The bandgap is 1.21 eV for thallium indium diselenide, 0 eV for Tl3Y, 2.39 eV for TlPb2Br0.5I4.5, 1.51 eV for Tl4Sn5S12, 0 eV for PtTl2 and 1.95 eV for TlGaSnSe4.